Measured properties

Experiment gives PrCoPO (P4/nmm, powder, layered RMXO-type oxide, for Co) an ordered moment of 0.27 μB.
Experiment gives NaMnBi (P4/nmm, powder, for Mn, 16 K) an ordered moment of 4.5 μB.
Experiment gives RbUO3 (Pm-3m, roughly, at a low temperature, by neutron diffraction, on a powder, for U) an ordered moment of 0.2 μB.
Experiments find that GaV4S8 (R3m, powder, rhombohedral lacunar spinel, for V, 1.5 K) has an ordered moment of 0.22 μB.
Experiments find that ZrMn6Sn5.8In0.2 (P6/mmm, for Mn, 2 K) has an ordered moment of 2.13 μB.
Experiment gives Eu2CdAs2 (Cmc21, for Eu, 1.8 K) an ordered moment of 7 μB.
Experiments find that N2SU2 (P-3m1, at 4 K, by neutron diffraction, for U) has an ordered moment of 1.4 μB.
Experiment gives DyRuAsO (Pmmn, polycrystal, for Dy, 1.5 K) an ordered moment of 7.6 μB.